Laboratory data

formula	unit cell (experimental)
Pb0.884Cd0.116Te (Fm-3m, rock salt solid solution, 15 K)	a = 6.378 Å
Sr2FeCoO6 (I4/m, powder, tetragonal double perovskite, Fe/Co disordered, 300 K)	a = 5.455 Å, c = 7.732 Å
SmLiGe2 (Pnma, 200 K)	c = 10.524 Å
C9H9NO2 (P-1, 150 K)	9.20 Å³ per atom
V3O5 (P21/c)	10.41 Å³ per atom
Nb0.936Mn0.213Co1.851 (Fd-3m)	a = 6.758 Å
TlP2H5O8 (C2/c)	11.78 Å³ per atom
BaTi0.8Ru0.2O3 (P63/mmc, 6-layer polytype)	a = 5.726 Å, c = 14.006 Å
Cu2H8C5N4 (Pna21)	a = 13.504 Å, b = 7.445 Å, c = 8.206 Å, 10.85 Å³ per atom
CeYRhSi3 (P63/mmc, AlB2-derived hexagonal)	a = 8.182 Å, c = 8.188 Å
TiSe2 (P-3m1)	c = 6.01 Å
FeGe (P6/mmm, hexagonal B35 (CoSn-type) kagome, undistorted 1x1x1, 300 K)	a = 4.995 Å, c = 4.053 Å